Table 8. Gap of some solids
Material	$E_g$ (eV)
Tl0.9In0.9Sn0.1Se2	1.66
ZnIn2S4 (hexagonal)	2.29